Experimental results

Q: What Vickers hardness has been measured for NaClO3 (P213)?
A: 1.32 GPa.

Q: What Vickers hardness has been measured for CrN (Fm-3m)?
A: 11 GPa.

Task: give the experimental result for ReB2 (P63/mmc, polycrystal, load 4.9 N).
Answer: Vickers hardness 29.31 GPa

Q: What Vickers hardness has been measured for Y2O3 (Ia-3)?
A: 6.4 GPa.

Task: give the experimental result for NbN (Fm-3m).
Answer: Vickers hardness 17 GPa

Q: What Vickers hardness has been measured for Ca2.937Fe0.038Mn0.025Al2Si3O12 (Ia-3d)?
A: 10.9 GPa.

Task: give the experimental result for FeSbS (P21/c, load 0.98 N).
Answer: Vickers hardness 6.6 GPa